Table 8. Band gap of some solids
Material	E_g (eV)
EuAgSeF	2.11
Ag	0
CsAgSe4	1.63
AgYSiS4	3.18